Band gap
- Li₂In₂GeS₆: 3.45 eV
- HgGaInS₄: 2.41 eV
- Ba₂BiInSe₅: 1.4 eV
- NaIn0.9Fe0.1O2: 2.8 eV
- In(OH)₃: 5.15 eV
- Ba₂In₂O₅: 2.94 eV
- Ba₂InO₃F: 4.28 eV
- In₄Se₃: 0.65 eV
- Cu0.88Ag0.1InTe2: 0.96 eV
- La₃In: 0 eV